Researchers measured C8H10ClN2O2 (C2, 180 K) and found that its unit cell is 9.96 Å³ per atom.